Li2CuO2 (Immm, powder, orthorhombic Immm) by measurement -> magnetic order antiferromagnetic
NpRh3 (Pm-3m, down to 1.7 K, by Mössbauer spectroscopy) by measurement -> magnetic order none
Th(Al2Fe)4 (I4/mmm, in a double spiral, at 1.5 K, by neutron diffraction, on a powder) by measurement -> magnetic order antiferromagnetic
TiCo2Sn (Fm-3m, down to 5 K, by SQUID magnetometry, on a polycrystal) by measurement -> magnetic order ferromagnetic
Fe3Sc2Si5 (P4/mnc) by measurement -> magnetic order none
AgCrO2 (R-3m, in a slightly modulated 120° pattern, by neutron diffraction, on a powder, at low temperature) by measurement -> magnetic order antiferromagnetic
YbRh2Si2 (I4/mmm, at low temperature) by measurement -> magnetic order antiferromagnetic
CeCuAl3 (I4mm, tetragonal BaNiSn3 type) by measurement -> magnetic order antiferromagnetic
ErAs (Fm-3m, by magnetoresistance, on a film) by measurement -> magnetic order antiferromagnetic
Sr3Ir2O7 (I4/mmm, tetragonal Ruddlesden-Popper n=2) by measurement -> magnetic order antiferromagnetic
Li2Cu(WO4)2 (P-1, collinear, doubling the 5.5 Å axis, at 1.5 K, by neutron diffraction, on a polycrystal) by measurement -> magnetic order antiferromagnetic
MnGa4 (Im-3m, with antiparallel moments at the cell's corners and centre, at 1.5 K, by neutron powder diffraction) by measurement -> magnetic order antiferromagnetic
Co(AsO3)2 (P-31m, with k = (0, 0, 1/2), by neutron diffraction, on a powder, at low temperature) by measurement -> magnetic order antiferromagnetic
LaErO3 (Pnma, in a pattern that mixes A, G and C types, by neutron diffraction, on a powder, at low temperature) by measurement -> magnetic order antiferromagnetic
CrPS4 (C2, monoclinic layered) by measurement -> magnetic order antiferromagnetic
Fe16Si7U6 (Fm-3m, a Pauli paramagnet, by magnetic susceptibility) by measurement -> magnetic order none